The band gap of ScAu is 0 eV, as it is metallic.

The band gap of Sc2O3 is 6.0 eV.

$E_g$(Sr3Sc2Ag2Se2O5) = 2.4 eV.

The conduction band of GdScS3 lies approximately 2.1 eV above its valence band.

The band gap of ScCuS2 is 2.05 eV.

For Sc2S3, the band gap is 2.8 eV.